Table 7. Energy gap of some solids
Material	E_g (eV)
EuCdGeS₄	2.5
CsCdTmTe₃	2.01
Pb0.1Cd0.9I2	2.96
cadmium antimonide	0.45
cadmium indium sulfide	2.28
Ag₅Cd₈	0